What is the gap of Ce2PdIn8? It has none, as it is a metal.

The accepted value for the gap of CeV2BiO8 is 1.69 eV.

CeIr3 is metallic, so its gap is 0 eV.

CePt5 is a metal, with no gap.

What is the gap of CeIrSi3? It has none, as it is a metal.

For Ce5Rh4, the gap is zero.

CsCuCe2S6 ($E_g$ = 2.0 eV) is a semiconductor.

CeRu4P12 exhibits a gap of 0.08 eV.

What is the gap of CeIrAl4Si2? It has none, as it is a metal.

What is the gap of CeCrB4? It has none, as it is a metal.